Measurements on SrTcO3 (Pnma, at a low temperature, for Tc) yield an ordered moment of 2.1 μB. Measurements on MnS (Fm-3m, powder, for Mn, 4.2 K) yield an ordered moment of 4.5 μB. Measurements on Na0.985FeAs (P4/nmm, for Fe) yield an ordered moment of 0.09 μB. By experiment, one obtains for TbMn6Ge6 (P6/mmm, for Mn, 2 K) an ordered moment of 1.8 μB. By experiment, one obtains for ErRuSi (Pnma, at 1.6 K, by neutron diffraction, on a powder, for Er) an ordered moment of 5.9 μB. By experiment, one obtains for FeNi3 (Pm-3m, for Ni) an ordered moment of 0.65 μB. Measurements on NpP (Fm-3m, for Np) yield an ordered moment of 2.2 μB. By experiment, one obtains for Ba2Cr3As2O2 (I4/mmm, powder, for Cr) an ordered moment of 3.3 μB. Measurements on MnFeP (Pnma, for Fe) yield an ordered moment of 0.5 μB. Measurements on Fe3P (I-4, for Fe) yield an ordered moment of 1.2 μB. By experiment, one obtains for Ca2FeCuSO3 (P-42m, powder, for Fe, 8 K) an ordered moment of 3.8 μB. Measurements on Er2Ni1.78In (P4/mbm, for Er, 1.6 K) yield an ordered moment of 6.5 μB. By experiment, one obtains for Ba2MnMoO6 (Fm-3m, powder, cubic rock-salt-ordered double perovskite, for Mn) an ordered moment of 4 μB. By experiment, one obtains for HoMo6S8 (R-3, for Ho) an ordered moment of 9.1 μB. By experiment, one obtains for Ba2NiOsO6 (Fm-3m, powder, for Ni, 5 K) an ordered moment of 2.1 μB. Measurements on MnSnPd2 (Fm-3m, for Mn) yield an ordered moment of 4.2 μB. Measurements on Eu2SiO4 (P21/c, for Eu) yield an ordered moment of 6.4 μB. Measurements on Sr2La(FeO3)3 (P-3c1, for Fe, 5 K) yield an ordered moment of 3.3 μB. Measurements on BaYFeCuO4.95 (P4mm, for Fe, 1.5 K) yield an ordered moment of 3.7 μB. Measurements on Mn(HO)2 (P-3m1, powder, for Mn) yield an ordered moment of 5 μB. By experiment, one obtains for Ca2CuO2Cl2 (I4/mmm, for Cu) an ordered moment of 0.25 μB. Measurements on CuCr2Se4 (Fd-3m, for Cr) yield an ordered moment of 2.8 μB. By experiment, one obtains for Mn2Au (I4/mmm, roughly, by neutron diffraction, on a powder, for Mn) an ordered moment of 4 μB. By experiment, one obtains for Ba0.79K0.21Fe2As2 (Fmmm, for Fe, 1.7 K) an ordered moment of 0.61 μB.